Bi4Cl3IO4 is a semiconductor. Its band gap is around 2.24 eV.

Consider Li6PS5Cl, which has a band gap of 3.88 eV.

Gd3WO6Cl3 is characterized by a band gap of approximately 3.65 eV.

CuAlBr2Cl2 possesses a band gap of 4.39 eV.